By experiment, one obtains for Mo0.7Ta0.3Se2 (R3m, 3-layer polytype) a unit cell of a = 3.342 Å, c = 19.13 Å.